Another example is trizinc diarsenide, with a gap of 0.93 eV. The gap in OsAs₂ amounts to 0.9 eV. The gap of Ga0.832In0.168As0.134Sb0.866 is 0.56 eV. Cs₂Cr₃As₃ is a metal, with no gap.